Band gap
- AgMnO2: 1.43 eV
- Sr2MnGe2O7: 3.5 eV